Some typical values of the band-gap energy are 0 eV for UPtGa5, 0 eV for UNi2Ge2, 0 eV for UFe2Si2 and 0 eV for UCu2Ge2.